For CsZnHoTe3, the bandgap is 2.12 eV. For PbFe2Te4, the bandgap is approximately 0.55 eV. Ytterbium monotelluride is a semiconductor whose bandgap is around 1.8 eV. For copper ditelluride, the bandgap is zero. The accepted value for the bandgap of In2Cu0.9AgTe4 is 0.89 eV. Ag8GeTe6's bandgap is 0.43 eV. Ditellurium bromide's bandgap is approximately 0.6 eV. For Pd1.25Te2, the bandgap is zero. The bandgap in Ba3GeTeS4 amounts to about 2.5 eV. The conduction band of Cd4HgTe5 lies about 1.05 eV above its valence band.